The accepted value for the gap of La2Mo3O12 is 3.6 eV.

The gap in MgNb2O6 amounts to 4.2 eV.

It takes 3.25 eV to lift an electron across the gap of CsBa2Nb3O10.

NaV2O5 is a semiconductor. Its gap is 0.9 eV.

Take the gap of Y3GaO6 to be 5.49 eV.

CaLa4Ti4O15 is known to have a gap of around 3.79 eV.